## Co2MnAl (Fm-3m, polycrystal, 5 K)
Measured results
saturation moment per atom: 0.99 μB

## Fe5PB2 (I4/mcm, ceramic, tetragonal Cr5B3 type, 5 K)
Measured results
saturation moment per atom: 1 μB